| formula | linear thermal expansion coefficient [10⁻⁶/K], measured |
|---|---|
| CoSi (P213, 300 K) | 10.4 |
| Na2Ni2TeO6 (P63/mcm, powder, hexagonal layered, honeycomb Ni/Te oxide layers, 300 to 725 K) | 21.7 |
| Fe0.70Mn0.30 (Fm-3m, 295 K) | 10 |
| CeSiO4 (I41/amd, powder, along c, 298 to 1158 K) | 5.89 |